{"formula": "Te2Pd (P-3m1): Approximate in-plane resistivity at 300 K under a hydrostatic pressure of 2.49 GPa, as a percentage of its ambient-pressure value (below 100 means a decrease)", "source": "lab-measured", "value [% of the ambient-pressure value]": 80}